Bandgap
- Ru₂Ge₃ (high-temperature): 0.34 eV
- Sr(RuO₃)₂: 0.4 eV
- AlRu: 0 eV
- CeRu₃Si₂: 0 eV
- PrRu₄Sb₁₂: 0 eV
- VRu: 0 eV
- Ru₂Si₃ (orthorhombic): 1.08 eV
- RuSi: 0.26 eV
- CeRu₄As₁₂: 0.1 eV
- Ru: 0 eV